OsB2 is a metal, with no band gap. LuAu is metallic, so its band gap is 0 eV.